Values from experiment

| composition | value [eV], lab-measured |
|---|---|
| Zn3WN4 (Pmn21, powder): Optical absorption onset (approximate; the onset's energy, not a shift) assigned to partial cation disorder, Zn antisites on W sites, in mostly ordered Pmn21 Zn3WN4 (Rietveld composition Zn3.17W0.83N4); it lies below the onset near 4.0 eV assigned to the ordered lattice | 2.5 |
| C (R-3m, film, 1 layer): Increase in the work function of monolayer graphene on doping with 3.4 at% Si, relative to undoped graphene, both on copper (positive means the Si-doped sheet is higher) | 0.13 |
| SiC (P63mc): indirect exciton gap of the wurtzite (2H) polytype of SiC at 2 to 8 K | 3.33 |
| TeO2 (P41212): High-energy limit of the broad sub-gap optical absorption band (spanning 2.5 to 3.5 eV, just below the absorption edge) attributed to O vacancies in electron-irradiated paratellurite; a photon energy, not a shift of the band gap | 3.5 |
| C (Fd-3m): Photon energy of the zero-phonon line of the photoluminescence centre in Ni-containing diamond that optically detected magnetic resonance links to substitutional Ni (the W8 centre) | 2.56 |
| BiClO (P4/nmm, nanostructure): Band gap of oxygen-vacancy-rich BiOCl nanosheets, down from 3.67 eV in vacancy-poor reference BiOCl (the gap itself, not a shift; vacancies seen by ESR and XPS, no absolute concentration given; the vacancy-rich crystallites are also smaller) | 3.51 |
| Cr (Im-3m): Formation enthalpy of one Cr vacancy in pure bcc Cr in thermal equilibrium (positive means it costs energy), from a two-state trapping-model fit to positron data over 296-2049 K; uncertainty 0.2 eV | 2 |
| BeO (P63mc, 300 K): Peak photon energy of the lower of two absorption bands of an electron trapped at Zn on a Be site (Zn+ centre) in BeO with 350 ppm Zn, polarised perpendicular to c, at 300 K | 2.3 |
| Cu2O (Pn-3m, film): Work function (UPS) of a sputtered Cu2O film made n-type by 3.12% In, lower than the 4.85 eV of the undoped p-type film; the value is the doped film's work function, not the shift (basis of the percentage and surface cleaning not stated in the abstract) | 4.24 |
| AlN (P63mc, film): Activation energy for migration of interstitial (not substitutional) Na in AlN: lower end of the 2.0 to 3.1 eV range estimated from the measured change of Na from interstitial to Al sites on annealing at 600 to 900 °C | 2 |
| Ga (Cmce): Threshold energy for atomic displacement in gallium: the least recoil energy that creates a Frenkel pair (one Ga vacancy plus one Ga interstitial), ±1 eV. It is a kinetic threshold, not the pair's formation energy | 12 |
| ZnSe (F-43m): Band-gap bowing parameter b of bulk ZnSe1-xTex crystals, in Eg = (1-x)Eg(ZnSe) + x Eg(ZnTe) - b x(1-x); positive b means the gap lies below the linear interpolation | 1.23 |
| InSe (P63/mmc): Deep acceptor level in Zn-doped InSe (0.05 to 0.5 at.% Zn in the melt), as energy above the valence band maximum; ascribed to interlayer Zn defects or complexes rather than substitutional Zn | 0.6 |
| AlCuSe2 (I-42d, film, 77 K): Lowest (A) exciton energy at 77 K of a (001) CuAlSe2 layer about 0.5 µm thick on GaAs, under residual tensile biaxial strain (partly relaxed from a lattice mismatch of about 0.6%; the remaining strain is not given). It is the x = 1 end of a fit to measured CuAlxGa1-xSe2 layers, whose two ends lie 17-23 meV below those of unstrained bulk crystals, so in-plane tension lowers the band edge | 2.713 |
| GaSe (P63/mmc): Shallower of two acceptor levels in Zn-doped p-type GaSe (0.005 to 0.5 at.% Zn in the melt), as height above the valence band top; tied to a 1.63 eV emission band that grows with Zn content | 0.12 |
| CdGeAs2 (I-42d): Enthalpy of solution of Cu (an acceptor) in CdGeAs2, from the rise of its saturation solubility with diffusion temperature between 723 and 873 K, N = N0 exp(-dH/kT) with N0 = 6e19 cm-3; positive means dissolving Cu costs energy (dilute Cu, site not stated) | 0.3 |